| Crystal | E_g (eV) |
|---|---|
| ZnIn2S4 (hexagonal) | 2.29 |
| K2Zn3S4 | 3.7 |
| BaZn(SeO3)2 | 3.8 |
| Cu5Zn8 | 0 |
| CsZnLaTe3 | 2.12 |
| Zn | 0 |
| Cu1.95Zn1.1Sn0.96Se4 | 1.01 |
| ZnAs2 | 0.92 |
| Sr2ZnGe2O7 | 4.31 |
| BaZnSnSe4 | 1.88 |